The conduction band of AgPbBiSe₃ lies around 0.48 eV above its valence band.

Pb has a band gap of 0 eV. It is a metal.

Pb₂Rh is a metallic conductor, and has no band gap.

The accepted value for the band gap of Pb₃P₂S₈ is 2.4 eV.